MgTa2O6 exhibits a band gap of 4.28 eV. Sr2MgSi2O7 has a band gap of approximately 7.0 eV. The accepted value for the band gap of Zn0.95Mg0.05O is 3.26 eV. For Na4MgSi2Se6, E_g = 2.85 eV. The valence and conduction bands of Mg3As2 are separated by 2.6 eV. MgTe has a 3.5 eV band gap. Another example is Li4MgGe2S7, with a band gap of around 4.12 eV. CaMg2N2 possesses a band gap of around 3.2 eV. The conduction band of MgAl2S4 lies 4.14 eV above its valence band. The band gap of Mg2Ge is around 0.54 eV.